Some typical values of the forbidden gap are 3.3 eV for SrCu2O2, 0.87 eV for AgBiO3, 4.52 eV for Ba2DySbO6 and 3.03 eV for Bi2ZnOB2O6.